The bandgap of Rb2SnBr5.5I0.5 is approximately 2.29 eV. Another example is Rb2Hg6S7, with a bandgap of approximately 1.55 eV. Rb3Sb (Eg = 1.0 eV) is a semiconductor. Rb3Cu8Se6 has no bandgap: it is a metal. The bandgap of Rb2SnCl6 is 4.42 eV. Take the bandgap of RbEr2AsS7 to be around 2.42 eV. RbBiGeS4 is a semiconductor whose bandgap is 2.23 eV. For RbPAuSe3, Eg = 1.95 eV. The conduction band of Rb4GeP4S12 lies 3.0 eV above its valence band. The accepted value for the bandgap of Rb2Au2Cd2S4 is around 2.81 eV.